RuGe is a narrow-gap material whose band gap is 0.15 eV. GeRh has no band gap: it is a metal. Cu2CdGeS4 ($E_g$ = 2.05 eV) is a semiconductor. It takes 1.28 eV to lift an electron across the band gap of Tl2HgGeSe4. How wide is the band gap in Cu1.97Zn0.98Ge0.09Si0.93Se4? It's 2.04 eV. The band gap of Ge2Pd2Yb is 0 eV, as it is metallic. $E_g$(Ti0.77Ge0.23O2) = 3.03 eV. The band gap in GeTe amounts to 0.7 eV. Li2BaGeS4 ($E_g$ = 3.66 eV) is a wide-gap material. $E_g$(MnGeN2) = 2.5 eV.